SmFe4Cu3O12 (Im-3, 100 K) by measurement -> unit cell a = 7.376 Å, 10.03 Å³ per atom
BaAsPt (P-6m2, 100 K) by measurement -> unit cell a = 4.308 Å, c = 4.761 Å
Mn3B4 (Immm) by measurement -> unit cell a = 2.96 Å, b = 3.032 Å, c = 12.86 Å, 8.24 Å³ per atom
HfS2 (P-3m1) by measurement -> unit cell c = 5.85 Å
Co0.2Zn0.8Fe2O4 (Fd-3m) by measurement -> unit cell a = 8.431 Å
LiGaMo2O8 (P-1, 293 K) by measurement -> unit cell 12.93 Å³ per atom
CdH7C5N3Cl2O3 (P-1, 150 K) by measurement -> unit cell 11.65 Å³ per atom
FeH12C2N2Cl4 (Pccn, 223 K) by measurement -> unit cell a = 7.192 Å, b = 7.192 Å, c = 19.094 Å, 11.76 Å³ per atom
Er4Ru2In0.98Ge4 (C2/m, 173 K) by measurement -> unit cell a = 15.526 Å, b = 4.225 Å, c = 6.916 Å
Li6SiO4Cl2 (Pna21, orthorhombic ordered hexagonal-argyrodite derivative (RT), Pna2_1 setting, 100 K) by measurement -> unit cell a = 10.52 Å, b = 6.076 Å, c = 9.953 Å
Na5CrP2O8F2 (P3) by measurement -> unit cell a = 10.576 Å, c = 6.669 Å, 11.96 Å³ per atom
GdNi2 (Fd-3m) by measurement -> unit cell a = 7.206 Å
Mg2.985Ag0.015Sb2 (P-3m1, 300 K) by measurement -> unit cell a = 4.564 Å, c = 7.236 Å
YPdCd (P-62m, powder) by measurement -> unit cell c = 3.847 Å
LiH2N (I-4) by measurement -> unit cell a = 5.043 Å, c = 10.226 Å, 8.13 Å³ per atom
GdFeAsO (P4/nmm) by measurement -> unit cell a = 3.915 Å, c = 8.435 Å